Table 5. Forbidden gap of some solids
Material	$E_g$ (eV)
AgGaGe₂Se₆	2.15
Tl₂SnHgSe₄	1.26